Bandgap
- Pb₁₀Ag₃Sb₁₁S₂₈: 1.39 eV
- Pb₂GeS₄: 2.29 eV